Laboratory data

[experimental] BaSO4 (Pnma, powder): unit cell = a = 8.881 Å
[experimental] ZnSnP2 (I-42d, powder): unit cell = a = 5.658 Å, c = 11.29 Å
[experimental] CsLiH4S2N2O6 (P-1): unit cell = 12.56 Å³ per atom
[experimental] Cr2CuO4 (I41/amd, 293 K): unit cell = a = 6.029 Å, c = 7.78 Å, 10.10 Å³ per atom